Another example is Li₂ZnSnSe₄, with a band gap of 2.0 eV.

Lanthanum tristannide (LaSn₃) is a metal (Eg = 0 eV).

What is the band gap of NaSnAs? It is 0.65 eV.

Another example is K₂Sn₂S₈, with a band gap of about 2.16 eV.

The accepted value for the band gap of Sr0.98Ba0.02SnO3 is around 3.97 eV.

For copper nickel tin selenide, Eg = 1.1 eV.

Tl₂SnS₃ is known to have a band gap of 1.44 eV.

The accepted value for the band gap of stannous telluride is 0.18 eV.

CdTl₂SnSe₄ is known to have a band gap of 1.39 eV.

CsBa₂SnS₄Cl is a semiconductor whose band gap is about 2.6 eV.